{"formula": "MnBr2 (P-3m1)", "source": "experimental", "unit cell": "c = 6.27 Å"}
{"formula": "C11H8BrN3O (P-1, 173 K)", "source": "experimental", "unit cell": "10.80 Å³ per atom"}
{"formula": "GdSF (P4/nmm)", "source": "experimental", "unit cell": "a = 3.83 Å, c = 6.853 Å, 16.75 Å³ per atom"}
{"formula": "NiS (P63/mmc, 300 K)", "source": "experimental", "unit cell": "a = 3.439 Å, c = 5.351 Å, 13.71 Å³ per atom"}
{"formula": "CaPH5O6 (Cc, 60 K)", "source": "experimental", "unit cell": "9.34 Å³ per atom"}
{"formula": "CdPdF6 (R-3)", "source": "experimental", "unit cell": "a = 5.08 Å, c = 14.39 Å, 13.40 Å³ per atom"}
{"formula": "ZrMnNi (P63/mmc)", "source": "experimental", "unit cell": "a = 4.992 Å, c = 8.146 Å"}
{"formula": "Mn0.99Li0.01Te (P63/mmc, 4 K)", "source": "experimental", "unit cell": "a = 4.114 Å, c = 6.666 Å"}
{"formula": "ScH14C4N2F5 (Ibam, 93 K)", "source": "experimental", "unit cell": "a = 9.353 Å, b = 11.433 Å, c = 8.226 Å, 8.46 Å³ per atom"}
{"formula": "Sm3ReO8 (P21/c)", "source": "experimental", "unit cell": "12.89 Å³ per atom"}
{"formula": "Sc2FeIr5B2 (P4/mbm)", "source": "experimental", "unit cell": "a = 9.373 Å"}
{"formula": "LiYbF4 (I41/a)", "source": "experimental", "unit cell": "a = 5.133 Å, c = 10.588 Å, 11.63 Å³ per atom"}
{"formula": "Zn3.91Mn0.08Ca0.01Be3Si3SO12 (P-43n)", "source": "experimental", "unit cell": "a = 8.109 Å"}
{"formula": "CoSb2S2O4F12 (P-1)", "source": "experimental", "unit cell": "15.64 Å³ per atom"}
{"formula": "Na2MgAlF7 (I212121)", "source": "experimental", "unit cell": "a = 7.051 Å, b = 7.285 Å, c = 9.968 Å, 11.64 Å³ per atom"}
{"formula": "Ti2Ni0.88Ir3.12B3 (Pbam)", "source": "experimental", "unit cell": "a = 8.598 Å, b = 14.97 Å, c = 3.238 Å"}
{"formula": "SrGdCuSe3 (Pnma)", "source": "experimental", "unit cell": "a = 10.681 Å, b = 4.108 Å, c = 13.492 Å"}
{"formula": "CoSnRh2 (I4/mmm)", "source": "experimental", "unit cell": "a = 4.14 Å, c = 6.9 Å"}
{"formula": "Mg3P2H44O30 (P-1)", "source": "experimental", "unit cell": "8.46 Å³ per atom"}
{"formula": "CoFeTiSn (F-43m, polycrystal, 295 K)", "source": "experimental", "unit cell": "a = 6.069 Å"}
{"formula": "InBiO3 (Pnma)", "source": "experimental", "unit cell": "a = 5.955 Å, b = 8.386 Å, c = 5.602 Å, 13.99 Å³ per atom"}
{"formula": "NbSi2 (P6422)", "source": "experimental", "unit cell": "a = 4.794 Å, c = 6.589 Å, 14.57 Å³ per atom"}
{"formula": "CsPd2F5 (Imma)", "source": "experimental", "unit cell": "a = 6.473 Å, b = 7.853 Å, c = 10.718 Å, 17.03 Å³ per atom"}
{"formula": "YbInPd2 (Fm-3m, powder)", "source": "experimental", "unit cell": "a = 6.646 Å"}